Experimental results

## Sn (I41/amd, 273 K): Electrical conductivity (inverse of resistivity) at 0 °C of 99.998% pure tin after the change from β-tin to the diamond structure (gray α-Sn); the value of the diamond phase itself, not a difference
Experimental results
value: 2090 1/(Ohm cm)